Energy gap
- Ti₂Nb: 0 eV
- Nb₅GaSn₂: 0 eV
- niobium indium carbide (Nb₂InC): 0 eV
- KTiNbO₅: 3.6 eV
- lithium niobate: 4.0 eV
- Ti₇₅Nb₂₅: 0 eV